LaPdBi is characterized by an energy gap of around 0.05 eV.

Eg(La2O2SO4) = 5.3 eV.